Experimental results

compound, source, refractive index
"N2H4O3 (Pmmn, powder, at 589 nm, least principal value)", measured, 1.4
"RbAlS2O20H24 (Pa-3, powder, at 589 nm)", measured, 1.5
"KClO3 (P21/m, powder, at 589 nm, greatest principal value)", measured, 1.5
"Li3PO4 (Pnma, powder, at 589 nm, greatest principal value)", measured, 1.6
"KF (Fm-3m, at 589 nm)", measured, 1.4
"CuGa0.95In0.05S2 (I-42d, at 590 nm, along c)", measured, 2.8
"KAuC2N2 (R-3, powder, at 589 nm, along c)", measured, 1.7
"HgS (P3121, at 671 nm, in the basal plane)", measured, 2.8
"Na3MgC2O6Cl (Fd-3, at 589 nm)", measured, 1.5
"NaBe4SbO7 (P63mc, at 589 nm, in the basal plane)", measured, 1.8
"BaGa4Se7 (Pc, at 1970 nm, greatest principal value, 298 K)", measured, 2.5
"ZnSiAs2 (I-42d, at 1000 nm, in the basal plane)", measured, 3.4
"Na5Al3F14 (P4/mnc, at 589 nm, along c)", measured, 1.3
"SiC (P63mc, 4-layer polytype, at 691 nm, along c, 300 K)", measured, 2.7
"CaCO3 (R-3c, at 486 nm, in the basal plane)", measured, 1.7
"KAlSi3O8 (P-1, at 589 nm, middle principal value)", measured, 1.5
"GaN (F-43m, film, at 1550 nm)", measured, 2.2
"BaCO3 (Pnma, at 589 nm, least principal value)", measured, 1.5
"MgCO3 (R-3c, powder, at 589 nm, along c)", measured, 1.5
"Na0.93Li0.07Al0.89Fe0.07Mn0.06As0.99O4.07H0.07F0.90 (C2/c, at 589 nm, middle principal value)", measured, 1.7
"KTa0.63Nb0.37O3 (Pm-3m, at 1539 nm)", measured, 2.2
"CdSe (P63mc, at 1000 nm, along c)", measured, 2.6
"CdF2 (Fm-3m, at 632.8 nm)", measured, 1.6
"TlGaSe2 (C2/c, at 1100 nm, in the basal plane, 300 K)", measured, 2.8